{"formula": "CeMgSn (Pnma, by magnetic susceptibility, on a polycrystal)", "source": "measured", "Néel temperature [K]": 10.9}
{"formula": "GdNbO4 (C2/c)", "source": "measured", "Néel temperature [K]": 1.67}
{"formula": "Ga12Nd2Pd (P4/nbm, by magnetic measurements, on a single crystal)", "source": "measured", "Néel temperature [K]": 7.5}
{"formula": "MnCuSb (F-43m, roughly, from the magnetic susceptibility, on a polycrystal)", "source": "measured", "Néel temperature [K]": 50}
{"formula": "TmTiGe (P4/nmm, of the Tm moments, by magnetic susceptibility, for Tm)", "source": "measured", "Néel temperature [K]": 15}
{"formula": "PtSbYb (F-43m, roughly, by magnetic susceptibility and specific heat, on a single crystal)", "source": "measured", "Néel temperature [K]": 0.34}
{"formula": "LiMnAs (P4/nmm, by neutron diffraction, on a powder)", "source": "measured", "Néel temperature [K]": 373.8}
{"formula": "Cu2MnSnS4 (I-42m, of the Mn moments, by neutron diffraction and magnetic susceptibility, on a single crystal, for Mn)", "source": "measured", "Néel temperature [K]": 8.8}
{"formula": "EuRh2Si2 (I4/mmm, of the Eu moments, by magnetic susceptibility, on a single crystal, for Eu)", "source": "measured", "Néel temperature [K]": 24.5}
{"formula": "MnBr2 (P-3m1, roughly, to an incommensurate phase)", "source": "measured", "Néel temperature [K]": 2.3}
{"formula": "DyMnSi (Pnma, of the Mn moments, by susceptibility and neutron diffraction, on a powder, for Mn)", "source": "measured", "Néel temperature [K]": 400}
{"formula": "CeCuGa3 (I4mm, roughly, of the Ce moments, by heat capacity, on a polycrystal, for Ce)", "source": "measured", "Néel temperature [K]": 2.3}
{"formula": "EuP2Rh2 (I4/mmm, on a polycrystal)", "source": "measured", "Néel temperature [K]": 50}
{"formula": "NdZnPO (R-3m, by specific heat, on single crystals)", "source": "measured", "Néel temperature [K]": 1.64}
{"formula": "Al8Fe4Yb (I4/mmm, roughly, of the Fe moments, for Fe)", "source": "measured", "Néel temperature [K]": 140}
{"formula": "VF2 (P42/mnm)", "source": "measured", "Néel temperature [K]": 7}
{"formula": "CClGd2 (R-3m, by magnetometry, on a polycrystal)", "source": "measured", "Néel temperature [K]": 30}
{"formula": "FFeLiO4S (P-1, by magnetic susceptibility)", "source": "measured", "Néel temperature [K]": 25}
{"formula": "FeS (P63/mmc, roughly)", "source": "measured", "Néel temperature [K]": 588}
{"formula": "CuCrO2 (R-3m, of the Cr moments, with order between the layers only below 23.6 K, from the magnetic susceptibility, on a single crystal, for Cr)", "source": "measured", "Néel temperature [K]": 24.2}
{"formula": "NaCrSe2 (R-3m, by magnetic susceptibility, on a single crystal)", "source": "measured", "Néel temperature [K]": 39}
{"formula": "FeMo2S4 (Cc, of the Fe moments, on a powder, for Fe)", "source": "measured", "Néel temperature [K]": 110}
{"formula": "Ho2Ni2In (Cmmm, of the Ho moments, from the heat capacity, on a polycrystal, for Ho)", "source": "measured", "Néel temperature [K]": 9}
{"formula": "MnO3Sc (P21/c, roughly, by heat capacity and magnetisation)", "source": "measured", "Néel temperature [K]": 51}